$E_g$(KI) = 6.2 eV.

PbI₂ is known to have a band gap of about 2.32 eV.

The conduction band of BiOBr0.375I0.625 lies about 1.76 eV above its valence band.

Cs₂Au₂I₆'s band gap is 1.31 eV.

Cs₂TeBr₄I₂ is a semiconductor whose band gap is about 1.73 eV.

The band gap of K₂PtI₆ is around 1.36 eV.